Tl4PbSe3 is a narrow-gap material with a gap of about 0.34 eV. Tl3AsSe3 is a semiconductor whose gap is 1.3 eV. Tl2Sn(AsS3)2 and Tl2Ge2S5 have gaps of 1.68 and 2.6 eV, respectively.